Laboratory data

[lab-measured] NaBH4 (P42/nmc, powder, 192.2 K): Entropy gained per mole of deuterated sodium borohydride (Na11BD4) on heating from the ordered tetragonal phase to the orientationally disordered cubic phase at 192.2 K (cubic minus tetragonal): value = 4.41 J/(mol K)